LuCoC2 has no band gap: it is a metal.

The band gap in C8H22N2O20 amounts to 4.01 eV.

Cr3C2 has no band gap: it is a metal.

For Cr23C6, the band gap is zero.